Ta₃Au is a metal, with no bandgap.

Consider LiTa₃(Bi₂O₇)₂, which has a bandgap of around 3.5 eV.